formula	value (experimental) [cm2/(V s)]
GaAs (F-43m): Electron Hall mobility of n-type GaAs at a pressure of 50 kbar (±45 cm2/(V s)), after pressure has moved the electrons from the Γ minimum to the X minima; the value at that pressure, not a change	375
LaCuO3 (R-3c, film, 295 K): Room-temperature Hall hole mobility of a metallic pseudocubic (110) LaCuO3 film under -1.3% biaxial in-plane epitaxial strain (negative is compressive; not uniaxial along [0001]), against 5 cm2/(V s) at +0.8%. Oxygen vacancy content may also differ between the films	34